Mn0.47Zn0.53SiN2 is a wide-gap material with a bandgap of approximately 3.8 eV. MgPtSi has no bandgap: it is a metal. Ni3Si has no bandgap: it is a metal. How wide is the bandgap in Ag8SiSe6? It's approximately 0.97 eV. Fe5Si3 is a metal (Eg = 0 eV). Mg2Si is characterized by a bandgap of approximately 0.78 eV.